Nb3Ag has no band gap: it is a metal.

Nb3Se5Cl7 is known to have a band gap of about 1.49 eV.

For Nb3Be2, the band gap is zero.

NbSe2 is a metal, with no band gap.

Cs2NaYI6 is characterized by a band gap of around 3.65 eV.

NaVO3 ($E_g$ = 3.1 eV) is a wide-gap material.

$E_g$(Na2Zn2S3) = 3.6 eV.

What is the band gap of Na0.3K0.7Ag2PS4? It is 2.89 eV.

What is the band gap of NaB3P2S10? It is around 3.42 eV.

NaBi(WO4)2 is a wide-gap material. Its band gap is 3.47 eV.